The bandgap is 4.13 eV for HgSO₄ and 0.72 eV for Hg₃In₂Te₆.